Table 2. Band gap of some solids
Material	E_g (eV)
Cu2.95SbSe4	0.29
RbPbPSe4	2.07
Hf3SeS5	1.73
Cu2.10Zn1.02Ge0.77Si0.20Se4	1.41
LiMo6Se8	0
Ba3Sc2Ag2Se2O5	2.58